Experimental results

composition	linear thermal expansion coefficient (lab-measured) [10⁻⁶/K]
Te (P3121, in the basal plane, 293 K)	30
FeSiO3 (Pbca, powder, along b, 293 to 901 K)	10
Sb2O3 (Pccn, powder, along c, 300 K)	9.2
V3Si (Pm-3n, 295 K)	7.5
ZrSiO4 (I41/amd, powder, in the basal plane, 298 K)	2.6
BaAlBO3F2 (P-6, along c, from 303 to 1,073 K)	48
CaWO4 (I41/a, powder, along c, 298 to 1273 K)	21
FeS2 (Pa-3, powder, 283 to 338 K)	8.3
SiC (P63mc, 6-layer polytype, 300 K)	2.2
NaCoO2 (R-3m, powder, O3-type layered, in the basal plane, 300 K)	9.8
Sb (R-3m, polycrystal, 298 K)	11
TlInSe2 (I4/mcm, along c, 290 K)	4
PdSn4 (Aea2, along b, 298 K)	13
TaS2 (P-3m1, powder, in the basal plane, 295 K)	12
V3Si (Pm-3n, film, A15, 295 to 1133 K)	9.2